Band-gap energy
- CuCrO2: 3.2 eV
- Te2V2O9: 2.0 eV